For RhV3, the gap is zero.

V3PN is a metal, with no gap.

Vanadium nitride has a gap of 0 eV. It is a metal.

V8C7 is metallic, so its gap is 0 eV.

HfV2 is metallic, so its gap is 0 eV.

The valence and conduction bands of V5O9 are separated by about 0.2 eV.

What is the gap of GaV? It has none, as it is a metal.

Ga5V2 is a metal, with no gap.

The gap in V2PbO6 amounts to about 2.6 eV.

Another example is potassium metavanadate, with a gap of approximately 3.1 eV.